Band gap
- LuRu2: 0 eV
- LaLuO3: 5.6 eV
- Lu: 0 eV
- LuNiBC: 0 eV
- Lu2SO2: 4.48 eV
- LuI3: 4.2 eV